NbPRh is a metallic conductor, and has no energy gap. With an energy gap of 5.16 eV, Ca5(PO4)2(SiO4) is an insulator. The energy gap in LiCdP amounts to around 1.3 eV. $E_g$(gallium orthophosphate) = 7.1 eV. InPS4 exhibits an energy gap of approximately 3.44 eV. The energy gap is 2.41 eV in Rb2MnP2Se6, against 0.05 eV in UFe4P12. TlSbP2S6 exhibits an energy gap of 2.34 eV. ZGP is a semiconductor whose energy gap is 2.2 eV. GaP0.8As0.2 is characterized by an energy gap of 2.2 eV.